Measured properties

formula & method & unit cell \\
\hline
SrC2 (I4/mmm) & experiment & a = 4.114 Å, c = 6.766 Å, 19.09 Å³ per atom \\
CoH14C4O8 (P21/c, 153 K) & experiment & 8.67 Å³ per atom \\
Fe7Sb10Br8O18 (P-1, 293 K) & experiment & 18.91 Å³ per atom \\
C6H8N10O10 (P-1, 173 K) & experiment & a = 6.713 Å, b = 6.77 Å, c = 8.138 Å \\
La2O2CO3 (C2/c, powder, monoclinic type Ia) & experiment & a = 12.239 Å, b = 7.067 Å, c = 16.465 Å \\
Zr6CoBi2 (P-62m, polycrystal) & experiment & a = 7.85 Å, c = 3.7 Å \\
BiSCl0.85I0.15 (Pnma) & experiment & a = 7.986 Å, b = 4.024 Å, c = 9.902 Å \\
SnAs (Fm-3m, powder, rock salt (NaCl type)) & experiment & a = 5.721 Å \\